Table 1. Band-gap energy of some solids
Material	$E_g$ (eV)
bismuth cobaltite (BiCoO₃)	1.7
cobalt disulphide	0
Co₃In₂S₂	0
cobalt(II) chromite (CoCr₂O₄)	2.5